Band gap
- Bi0.3Sb1.7Te3: 0.2 eV
- CsCdInTe3: 1.78 eV
- Ga2Te3: 1.1 eV
- GaSe0.7Te0.3: 1.79 eV
- MnTe: 1.3 eV
- CsZnLaTe3: 2.12 eV
- KAgTeS3: 2.4 eV
- K2TeBr6: 2.17 eV
- Tl2SnTe5: 0.25 eV
- Te2I: 0.69 eV